For GeBi₄Te₇, the forbidden gap is 0.21 eV. Another example is Rb₂TeI₆, with a forbidden gap of 1.43 eV.